| Crystal | Eg (eV) |
|---|---|
| potassium bismuthate (KBiO3) | 2.04 |
| KTaN2 | 2.5 |
| K3Ta3Si2O13 | 4.1 |
| potassium bromide | 7.4 |
| K2Fe4O7 | 1.44 |
| K2Cd2Te3 | 1.93 |
| K3WO3F3 | 4.3 |
| KOs2O6 | 0 |
| krypton (Kr) | 11.61 |
| LaMg3 | 0 |